Consider MnPSe3, which has a bandgap of 2.27 eV.

Mn3P is a metallic conductor, and has no bandgap.

MnF2 (E_g = 9.0 eV) is an insulator.

Cu2MnGeS4 exhibits a bandgap of 2.21 eV.